Values from experiment

| compound | value [muB per Mn], lab-measured |
|---|---|
| GaN (P63mc, film, 2 K): Spontaneous ferromagnetic moment per Mn atom at 2 K in wurtzite GaN with 6.3% of Ga replaced by Mn (spontaneous, not the high-field saturation value) | 2.4 |
| Bi2Te3 (R-3m): Highest saturation moment per Mn atom in the ferromagnetic phase of Mn-doped Bi2Te3 crystals with Curie temperatures of 9 to 13 K (Mn content not given in the abstract); uncertainty ±0.5 | 4.4 |
| MnB (Pnma, 10 K): Saturation moment per Mn atom of ferromagnetic FeB-type MnB (Mn spins parallel), from magnetization at 10 K | 1.84 |